Sr₂InO₃CuSe and BaLa₄Ti₄O₁₅ have energy gaps of 1.88 and 3.85 eV, respectively.

Cupric tungstate has an energy gap of approximately 2.3 eV.

The valence and conduction bands of Mg₂YVO₆ are separated by approximately 2.9 eV.

CsZr0.5W1.5O6 is known to have an energy gap of 3.5 eV.

NaH₃(SeO₃)₂ has an energy gap of approximately 4.95 eV.

The energy gap of La₅Cu₆O₄S₇ (2.0 eV) is narrower than that of potassium dihydrogen phosphate (7.0 eV).

K₃Ta₃Si₂O₁₃ is a wide-gap material. Its energy gap is 4.1 eV.

Silver(I) sulfite (Ag₂SO₃) is characterized by an energy gap of 3.31 eV.